What is the gap of La4Re6O19? It has none, as it is a metal. For Ba3Fe2O5Cu2S2, the gap is approximately 1.03 eV. The gap in Pb2MoO5 amounts to approximately 4.25 eV. TbTaO4 is characterized by a gap of 4.0 eV.